The conduction band of Ba₃Sc₂Ag₂Se₂O₅ lies about 2.58 eV above its valence band.

Another example is Ba₂Cd(BO₂)₆, with a band gap of approximately 4.59 eV.

For Ba₂Si₅N₈, Eg = 4.43 eV.

BaHgSe₂'s band gap is 1.56 eV.

Ba₂CoWO₆ has a band gap of 2.46 eV.

BaSe is a wide-gap material whose band gap is 3.7 eV.